Experimental results

- Fe3Si (Fm-3m): Solubility limit of Cr in Fe3Si when Cr replaces Fe (on the Fe B site, not the Si site), as x in Fe(3-x)Cr(x)Si; Cr3Si precipitates at higher Cr content: value (lab-measured) 0.5 Cr atoms per formula unit